{"formula": "CoS2 (Pa-3): Fraction x of S replaced by Se in Co(S1-xSex)2 at which the ferromagnetic Curie temperature, falling with x, reaches zero", "source": "experimental", "value [fraction of S sites]": 0.12}